[experimental] AlN (P63mc): Peak energy of the below-gap absorption band that dilute carbon adds to AlN (host gap 6.1 eV), assigned to the vertical transition from negative carbon on the nitrogen site to the conduction band: value = 4.7 eV
[experimental] TiN (Fm-3m): Binding energy below the Fermi level (approximate) of the occupied defect state that appears as an extra valence-band photoemission peak in nitrogen-deficient TiN(1-x), i.e. with N vacancies, and not in stoichiometric TiN: value = 2 eV
[experimental] Nb (Im-3m): Formation enthalpy of one Nb monovacancy in bcc niobium (positive means it costs energy to form), 2.6 ± 0.3 eV, from vacancies in thermal equilibrium at high temperature: value = 2.6 eV
[experimental] La2O3 (P-3m1, powder): Activation energy for oxide-ion conduction in La2O3, attributed to migration of oxygen vacancies, in the undoped limit of SrO- and CaO-doped samples. Reported as a range of 0.6 to 0.7 eV, of which this is the lower end. It is a migration barrier, not a formation energy, and the oxygen site is not resolved: value = 0.6 eV
[experimental] TaBiO4 (P-1, powder): Apparent optical gap (absorption edge at 650 nm) of triclinic BiTaO4 powder doped with a nominal 2% Co, down from 3.06 eV undoped. The source gives the 2% both as mol% and as wt%, does not determine the Co site, and attributes the red shift to dopant levels and oxygen vacancies: value = 1.91 eV
[experimental] C (Fd-3m): Photon energy of the zero-phonon line of the photoluminescence centre in Ni-containing diamond that optically detected magnetic resonance links to substitutional Ni (the W8 centre): value = 2.56 eV
[experimental] CdSe (P63mc): Exciton deformation potential C3 of wurtzite CdSe: the extra energy shift, on top of C1, of excitons from the in-plane (px, py) valence states per unit strain along [0001], with in-plane strain held fixed. Tensile strain is positive, so a negative value lowers the energy under tension. The lowest (A) exciton, at the gap, shifts by C1 + C3 per unit [0001] strain: value = -4 eV
[experimental] Cs2Te (Pnma, film): Photoemission threshold (band gap plus electron affinity, i.e. ionisation energy) of the middle one in thickness of three Cs2Te films, grown from 9.8 nm of evaporated Te and 63.6 nm of Cs; the final film thickness and crystal face are not reported: value = 3.34 eV
[experimental] GaAs (F-43m, film): Minimum band gap of the (GaAs)1/(AlAs)1 (001) superlattice (n = 1); indirect, from the valence-band top to the in-plane X(x,y) conduction state: value = 2.07 eV
[experimental] Cr (Im-3m): Formation enthalpy of one Cr vacancy in bcc Cr (positive means it costs energy), from the measured onset temperature of positron trapping (1560 K) by an empirical rule; uncertainty 0.13 eV: value = 2.27 eV
[experimental] WO3 (P6/mmm, nanostructure): Band-gap onset in EELS under tension along [0001] (the c axis, not an in-plane direction): outer side of a bent hexagonal WO3 nanowire, where the (0001) spacing is 0.400 nm against 0.382 nm in a straight segment (about +4.7%, tensile positive). The compressed inner side gives 2.6 eV, so c-axis tension narrows the gap. The authors treat the onsets as qualitative indicators of the gap: value = 2.1 eV
[experimental] C (Fd-3m, 300 K): Photon energy of the sub-gap zero-phonon luminescence line that Ge doping introduces in diamond, at room temperature (602.7 nm). It is an internal transition of the Ge-vacancy complex, not of plain substitutional Ge, and not the band gap: value = 2.06 eV